Laboratory data

Bi (R-3m, 290 K) | lab-measured | elastic constant C66 19.41 GPa
CaWO4 (I41/a, at 300 K) | lab-measured | elastic constant C66 45.1 GPa
LaAlO3 (R-3c) | lab-measured | elastic constant C66 93 GPa